The accepted value for the bandgap of Ag0.65Bi0.45I2 is 1.5 eV. The bandgap in NaBiO3 amounts to approximately 2.6 eV. The accepted value for the bandgap of PbBi2O6 is around 1.92 eV. Another example is Bi4Cl3IO4, with a bandgap of around 2.24 eV.